Table 9. Band gap of some solids
Material	E_g (eV)
K2Na2Sn3S8	2.38
Na2In2SiS6	3.27
Na8Mn2(Ge2Se6)2	1.95
NaIn0.9Fe0.1O2	2.8